Tm(IO₃)₃ is characterized by a bandgap of approximately 4.1 eV.

Cs2SnI0.43Cl5.57 has a wider bandgap (3.32 eV) than BiI₃ (1.7 eV).

Mo₆Te₆I₂ is a metallic conductor, and has no bandgap.